Forbidden gap
- Ca2GdSbO6: 4.7 eV
- Bi5O7I: 2.59 eV